Table 7. Band gap of some solids
Material	$E_g$ (eV)
BaHf0.057Zr0.943S3	1.87
Ba3ScInO5Cu2S2	2.41
BaGe7P12	1.6
BaZr0.8Sn0.2O3	4.5
BaCdGeSe4	1.77
CuBaSiTe3	1.65